Experimental results

Researchers measured ZrO2 (P21/c) and found that its elastic constant C33 is 258 GPa.

When Se (P3121) is measured, the elastic constant C33 is 83.6 GPa.

When AlN (P63mc, 300 K) is measured, the elastic constant C33 is 388.5 GPa.

When Mg0.035Zr0.035Al0.93N (P63mc, wurtzite, 300 K) is measured, the elastic constant C33 is 321.9 GPa.

When Gd2SiO5 (P21/c) is measured, the elastic constant C33 is 251 GPa.

Researchers measured YbPO4 (I41/amd) and found that its elastic constant C33 is 315 GPa.

When FePd (P4/mmm, 300 K) is measured, the elastic constant C33 is 227 GPa.

Researchers measured NaNO3 (R-3c, by ultrasonic pulse echo, on a single crystal) and found that its elastic constant C33 is 32.8 GPa.

When CaWO4 (I41/a, 300 K) is measured, the elastic constant C33 is 130.2 GPa.

Researchers measured Re (P63/mmc, 300 K) and found that its elastic constant C33 is 682.7 GPa.

Researchers measured SiC (P63mc, 6-layer polytype, 300 K) and found that its elastic constant C33 is 553 GPa.

When Al2O3 (R-3c) is measured, the elastic constant C33 is 503.3 GPa.